Forbidden gap
- HfS₂: 1.96 eV
- NdHfO₂N: 3.4 eV
- BaHfN₂: 2.17 eV
- HfS0.8Se1.2: 1.54 eV